AlNi3 (Pm-3m) | experimental | positron lifetime 112 ps